NaInS0.5Se1.5 is characterized by a band gap of approximately 2.48 eV. With a band gap of around 1.8 eV, InTlSnS4 is a semiconductor. Going from Ga0.938In0.062As0.059Sb0.941 to Cs2InP2S7, the band gap rises from 0.64 eV to 3.24 eV.